It takes 1.27 eV to lift an electron across the forbidden gap of Cu2ZnSnS1.84Se2.16.

For Bi2Te1.6S1.4, Eg = 0.2 eV.

Another example is KBi₃S₅, with a forbidden gap of around 1.26 eV.

With a forbidden gap of 1.09 eV, EuZrS₃ is a semiconductor.

S (Eg = 2.6 eV) is a semiconductor.

Eu₃S₄ is a semiconductor. Its forbidden gap is approximately 1.7 eV.